BaHf0.365Zr0.635S3's bandgap is around 1.89 eV.

The accepted value for the bandgap of CdLa₂S₄ is around 2.6 eV.

Consider Pb₃Sb₈S₁₅, which has a bandgap of about 1.6 eV.

The conduction band of RuS₂ lies about 1.3 eV above its valence band.

The bandgap of Cu₂SrGeS₄ is about 2.8 eV.

What is the bandgap of Tl₂In₂SeS₃? It is 2.19 eV.